The band gap is 3.33 eV in Cs2SnBr4.25Cl1.75, against 2.91 eV in CsBaAsS₄.